Band gap
- GdRh3B: 0 eV
- RhBi2: 0 eV
- LaRh5: 0 eV
- RhV3: 0 eV